CaSnN2 (Eg = 2.3 eV) is a semiconductor.

BaZrN2 is a semiconductor whose band gap is about 1.97 eV.

Sr3.00N0.97O0.050Bi1.060 possesses a band gap of 0.89 eV.

What is the band gap of Li0.8Zn0.2Ge1.8Ga0.2N3? It is about 3.54 eV.

The band gap of Li0.02Mg0.99Zr0.99N2 is 2.0 eV.

The band gap in yttrium nitride (YN) amounts to 1.5 eV.

SrLiAl3N4 has a wider band gap (4.7 eV) than CuNbN2 (1.3 eV).

Ba3Si6O12N2 is an insulator whose band gap is around 5.25 eV.

Ca2ZnN2 has a 1.6 eV band gap.